Ir₄Si₁₀Y₅ is a metal, with no gap.

What is the gap of Mo₅SiB₂? It has none, as it is a metal.

For Na₃Si₁₇, the gap is zero.

MgY₆Si₂S₁₄ exhibits a gap of approximately 2.26 eV.